CrVO4
Gap: 2.6 eV

Sr5Nb4O15
Gap: 4.04 eV

TiOCl
Gap: 1.8 eV

Cs2Nb4O11
Gap: 3.7 eV